KCo2As2 is a metal, with no bandgap.

The valence and conduction bands of cobalt triphosphide (CoP3) are separated by about 0.43 eV.